| Material | Band gap (eV) |
|---|---|
| K2ZnTe2 | 3.0 |
| Hg3K | 0 |
| KCu3S2 | 1.46 |
| krypton (Kr) | 11.61 |
| La7Ni3 | 0 |
| Cs2NaLa0.995Ce0.005Br6 | 5.95 |